The conduction band of Ba0.999Eu0.001ClI lies 6.26 eV above its valence band. ErAgGe has a gap of 0 eV. It is a metal. Er₂Fe₃Si₅ is a metal (E_g = 0 eV). The valence and conduction bands of MgEr₂S₄ are separated by 2.38 eV.